Reported measurements

VO2 (P42/mnm, film): Rise of the monoclinic-to-rutile (insulator-to-metal) transition temperature of VO2 on heating, per at% Bi on the V sites (Bi/(V+Bi)); linear fit from 0.08 to 0.29 at% Bi, over which it goes from 74.7 to 76.4 °C. Positive means Bi favours the monoclinic phase over rutile | measured | value 8 K per at% Bi